Measured properties

LiAlCl4 (P21/c) was studied experimentally, and its unit cell equals 24.63 Å³ per atom.